composition	elastic constant C11 (experimental) [GPa]
Li2B4O7 (I41cd)	135
PbSe (Fm-3m, 300 K)	124
ZnFe2O4 (Fd-3m, 0 K)	234
ErVO4 (I41/amd)	257
Cu2.9492Al0.9088Be0.142 (Fm-3m)	141